| Material | Forbidden gap (eV) |
|---|---|
| DyNiSb | 0.13 |
| TmNiSb | 0.26 |
| Cs2Sb2Sn3S10 | 2.34 |
| Ca2GdSbO6 | 4.7 |